Thorium nitride fluoride is characterized by an energy gap of about 3.0 eV. Thorium nitride chloride exhibits an energy gap of 3.79 eV. The energy gap of Sn3Th is 0 eV, as it is metallic. The accepted value for the energy gap of Ba2ThCu2S5 is 1.86 eV. The energy gap in Th3As4 amounts to 0.43 eV. Ni3Th7 is a metal, with no energy gap. ThNi2B2C is metallic, so its energy gap is 0 eV. For Ba2ThS6, the energy gap is 2.46 eV. AlTh2 is a metallic conductor, and has no energy gap. For K2Cu2ThS4, Eg = 2.17 eV.